$E_g$(lead dichloride) = 4.88 eV.

The band gap of PbVO3Cl (2.25 eV) is narrower than that of CsPb2Cl0.93Br4.07 (3.88 eV).

Nb3Pb is a metal, with no band gap.

V3Pb is a metal ($E_g$ = 0 eV).

The valence and conduction bands of V2PbO6 are separated by around 2.6 eV.